It takes approximately 2.05 eV to lift an electron across the bandgap of Cs(SbS₂)₂.

With a bandgap of 5.0 eV, NaSb₃F₁₀ is a wide-gap material.

The conduction band of cobalt sulfoantimonide lies 0.69 eV above its valence band.

Cs3(Sb0.43Bi0.57)2Br9 is characterized by a bandgap of around 2.11 eV.